CALGO (CaGdAlO4) has a band gap of approximately 4.5 eV.

Nb2Sn2O7 is a semiconductor. Its band gap is 2.3 eV.

PbVO3Cl is a semiconductor with a band gap of 2.25 eV.

Take the band gap of Zn0.24Ga0.76N0.76O0.24 to be 2.78 eV.

The band gap of Tb4O4Se3 is 1.38 eV.

How wide is the band gap in cobaltic oxide? It's approximately 1.8 eV.